Bi3In5 is a metal, with no bandgap.

Ti2In5 is a metallic conductor, and has no bandgap.

Indium monoantimonide is a narrow-gap material with a bandgap of approximately 0.17 eV.

LaIn4Au2 is a metal, with no bandgap.

CeInCu2 has no bandgap: it is a metal.

Zn3In2S6 and Zn2InGaO5 have bandgaps of 2.81 and 3.23 eV, respectively.

The accepted value for the bandgap of BaIn2Se4 is 2.62 eV.

In0.4Ga1.6HgSe4 possesses a bandgap of 1.99 eV.

The bandgap of UNi2In is 0 eV, as it is metallic.